## Cu2BaGeSe4 (P31, film, trigonal)
Experimental results
electron affinity: 3.7 eV

## GaN (P63mc, surface, (0001) face, wurtzite, 300 K)
Experimental results
electron affinity: 3.5 eV

## CsK2Sb (Fm-3m, film)
Experimental results
electron affinity: 0.7 eV

## AlN (P63mc, film, (0001) face)
Experimental results
electron affinity: 1.9 eV